With a forbidden gap of 2.87 eV, CdSnSCl2 is a semiconductor. The forbidden gap in LiCl amounts to about 9.4 eV. It takes about 1.75 eV to lift an electron across the forbidden gap of La3Se4Cl. Rb4CuSb2Cl12 is a semiconductor with a forbidden gap of 0.9 eV. CeRh is metallic, so its forbidden gap is 0 eV. CeTiGe has no forbidden gap: it is a metal. CeNi2Sn2 is a metallic conductor, and has no forbidden gap. Ce7Ni3 is a metal (Eg = 0 eV). The forbidden gap of CeRu3B2 is 0 eV, as it is metallic. For CeNiAsO, the forbidden gap is zero.